NH4Zn2BO3Cl2 exhibits a forbidden gap of around 6.53 eV.

The accepted value for the forbidden gap of BaB2O4 is 6.2 eV.

Consider Bi(BO2)3, which has a forbidden gap of 4.55 eV.

Take the forbidden gap of BS to be approximately 3.1 eV.